Forbidden gap
- Cu2EuGeS4: 2.32 eV
- Cu2ZnSn0.5Ge0.5S4: 1.94 eV
- AgGaGeS4: 2.8 eV
- MoGe2: 0 eV
- UCu2Ge2: 0 eV
- Ge8Sb2Te11: 0.58 eV
- SrIr4In2Ge4: 0.25 eV
- GeSnS3: 2.23 eV
- SrPtGe3: 0 eV
- Ag2CdGeS4: 2.32 eV